Experimental results

According to lab measurements, ZnCu (Pm-3m) has an order-disorder temperature of 741 K.
According to lab measurements, CoPt (P4/mmm) has an order-disorder temperature of 1098 K.
According to lab measurements, CrCuS2 (R3m, where copper disorders over the tetrahedral holes) has an order-disorder temperature of 675 K.